Band gap
- LiIn(IO3)4: 4.27 eV
- Li2SnS3: 2.38 eV